Values from experiment

Ca2RuO4 (Pbca, in the basal plane, 295 K) was studied experimentally, and its thermal conductivity equals 5.1 W/(m K).
As measured, SrWO4 (I41/a, along a, at 303 K, by the laser flash method, on a single crystal) is found to have a thermal conductivity of 3.13 W/(m K).
As measured, HfNiSn (F-43m, 300 K) is found to have a thermal conductivity of 6.7 W/(m K).
As measured, Ca1.008Mg0.984Fe0.005Mn0.003C2O6 (R-3, in the basal plane, 298 K) is found to have a thermal conductivity of 6.85 W/(m K).
Ba3Zr2S7 (P42/mnm, along c, 295 K) was studied experimentally, and its thermal conductivity equals 0.45 W/(m K).
PbTe0.6Se0.4 (Fm-3m, subtracted, 295 K) was studied experimentally, and its thermal conductivity equals 0.78 W/(m K).
FeCuO2 (R-3m, 304 K) was studied experimentally, and its thermal conductivity equals 6 W/(m K).
As measured, FeO (Fm-3m, polycrystal, 298 K) is found to have a thermal conductivity of 2.3 W/(m K).
SnSe (Pnma, polycrystal, subtracted, 295 K) was studied experimentally, and its thermal conductivity equals 0.99 W/(m K).
Cd0.73Mn0.27Te (F-43m, 295 K) was studied experimentally, and its thermal conductivity equals 2.096 W/(m K).
As measured, Ag8GeS6 (Pna21, polycrystal, 300 K) is found to have a thermal conductivity of 0.274 W/(m K).
InSe (R3m, in the basal plane, 295 K) was studied experimentally, and its thermal conductivity equals 8.5 W/(m K).
As measured, LiF (Fm-3m, 300 K) is found to have a thermal conductivity of 14.09 W/(m K).
As measured, BaSe3 (P-421m, polycrystal, 295 K) is found to have a thermal conductivity of 1.07 W/(m K).
As measured, Fe2SiO4 (Pnma, polycrystal, 94% dense, 295 K) is found to have a thermal conductivity of 3 W/(m K).
AgInTe2 (I-42d, polycrystal, subtracted, 295 K) was studied experimentally, and its thermal conductivity equals 1.57 W/(m K).